{"formula": "AlCr2B2 (Cmmm, polycrystal, load 1.96 N)", "source": "experimental", "Vickers hardness [GPa]": 10.4}
{"formula": "GdMn2Si2 (I4/mmm, (001) face, load 0.49 N)", "source": "experimental", "Vickers hardness [GPa]": 6.8}
{"formula": "SnO2 (P42/mnm)", "source": "experimental", "Vickers hardness [GPa]": 11.1}
{"formula": "Fe0.99Ni0.01P1.00 (Pnma, load 0.196 N)", "source": "experimental", "Vickers hardness [GPa]": 4.59}
{"formula": "Ta0.171Mo0.829 (Im-3m, load 9.81 N, 300 K)", "source": "experimental", "Vickers hardness [GPa]": 3.34}
{"formula": "WB (I41/amd, (001) face)", "source": "experimental", "Vickers hardness [GPa]": 25.3}
{"formula": "Al2Si(O2F)2 (Pnma, load 0.49 N)", "source": "experimental", "Vickers hardness [GPa]": 13}
{"formula": "Ti5Si3 (P63/mcm, polycrystal)", "source": "experimental", "Vickers hardness [GPa]": 12.5}
{"formula": "NdMn2Si2 (I4/mmm, (001) face, load 0.49 N)", "source": "experimental", "Vickers hardness [GPa]": 6.3}
{"formula": "ZrB12 (Fm-3m, polycrystal, load 0.49 N)", "source": "experimental", "Vickers hardness [GPa]": 40.4}
{"formula": "AuSbTe (C2/c, load 0.245 N)", "source": "experimental", "Vickers hardness [GPa]": 2.71}
{"formula": "VN (Fm-3m)", "source": "experimental", "Vickers hardness [GPa]": 14.2}
{"formula": "HfCuSn (P63mc, polycrystal)", "source": "experimental", "Vickers hardness [GPa]": 3.46}
{"formula": "CrFeNi (Fm-3m, load 4.9 N)", "source": "experimental", "Vickers hardness [GPa]": 1.23}
{"formula": "BP (F-43m, polycrystal, load 10 N)", "source": "experimental", "Vickers hardness [GPa]": 28}
{"formula": "Nb0.9918Mo0.0082 (Im-3m, load 9.81 N, 300 K)", "source": "experimental", "Vickers hardness [GPa]": 0.863}
{"formula": "V11Ge8 (Pnma, polycrystal)", "source": "experimental", "Vickers hardness [GPa]": 7}
{"formula": "B12P2 (R-3m, polycrystal, load 3 N)", "source": "experimental", "Vickers hardness [GPa]": 35}
{"formula": "Nb2SnC (P63/mmc)", "source": "experimental", "Vickers hardness [GPa]": 3.5}
{"formula": "UPt (P21/c, polycrystal)", "source": "experimental", "Vickers hardness [GPa]": 3.78}
{"formula": "Ti5Si3 (P63/mcm)", "source": "experimental", "Vickers hardness [GPa]": 11.3}
{"formula": "NbTiZr (Im-3m, load 2.94 N)", "source": "experimental", "Vickers hardness [GPa]": 2.58}
{"formula": "GaN (P63mc, load 0.5 N, 295 K)", "source": "experimental", "Vickers hardness [GPa]": 10.8}
{"formula": "Al2O3 (R-3c, load 10 N)", "source": "experimental", "Vickers hardness [GPa]": 18}
{"formula": "Mn7SiO12 (I41/acd, load 0.98 N)", "source": "experimental", "Vickers hardness [GPa]": 10.6}
{"formula": "TiCr2 (P63/mmc, polycrystal, load 4.9 N)", "source": "experimental", "Vickers hardness [GPa]": 8.29}
{"formula": "Cr2GeC (P63/mmc, polycrystal)", "source": "experimental", "Vickers hardness [GPa]": 2.5}
{"formula": "Ag2Se0.9S0.1 (P212121, load 2.94 N)", "source": "experimental", "Vickers hardness [GPa]": 0.505}
{"formula": "ThB6 (Pm-3m, load 0.19 N)", "source": "experimental", "Vickers hardness [GPa]": 17.1}
{"formula": "Si3N4 (P31c, (10-10) face, load 0.98 N)", "source": "experimental", "Vickers hardness [GPa]": 35}
{"formula": "ScB12 (I4/mmm, polycrystal, load 0.49 N)", "source": "experimental", "Vickers hardness [GPa]": 41.7}
{"formula": "MgB12 (Pnma)", "source": "experimental", "Vickers hardness [GPa]": 23.1}